Bandgap
- Li₅AlSe₄: 3.65 eV
- LiInSe₂: 2.86 eV